Table 1. Band gap of some solids
Material	Eg (eV)
dicalcium stannide (Ca2Sn)	0.9
ZnSnP14	1.6
Rb2SnBr5.5I0.5	2.29
BaSn(PO4)2	3.65
SnS1.76Se0.24	1.95
Sr0.95La0.05TiO3	3.02
strontium yttrate (SrY2O4)	6.1
Sr(SbO3)2	5.0
BaSrInO3F	4.08
SrRu4Sb12	0